- MoN (P63mc, by magnetic susceptibility, on a powder): superconducting temperature (experimental) 14 K
- CuGe2Hf (P4/nmm): superconducting temperature (experimental) 0.6 K
- Ba2Cu3O7Tm (Pmmm): superconducting temperature (experimental) 92 K
- Al2NNb3 (P4132): superconducting temperature (experimental) 1.3 K
- CeCu2Si2 (I4/mmm): superconducting temperature (experimental) 0.6 K
- UCoGe (Pnma, by specific heat, on a single crystal): superconducting temperature (experimental) 0.44 K
- TaSe2 (P63/mmc, roughly, within a commensurate charge-density-wave state): superconducting temperature (experimental) 0.14 K
- Ge12Pt4Th (Im-3): superconducting temperature (experimental) 4.8 K
- LaFe4P12 (Im-3, roughly): superconducting temperature (experimental) 4.1 K
- ZrNi2Ga (Fm-3m, from the electrical resistance, on a polycrystal): superconducting temperature (experimental) 2.9 K
- Zr4Pd2O (Fd-3m, by electrical resistivity, on a polycrystal): superconducting temperature (experimental) 2.7 K
- PtPb4 (P4/nbm, roughly): superconducting temperature (experimental) 2.7 K
- W (Im-3m): superconducting temperature (experimental) 0.015 K
- LaNiC2 (Amm2, roughly, by heat capacity and magnetisation, on a single crystal): superconducting temperature (experimental) 2.7 K
- LaNiAsO (P4/nmm): superconducting temperature (experimental) 2.7 K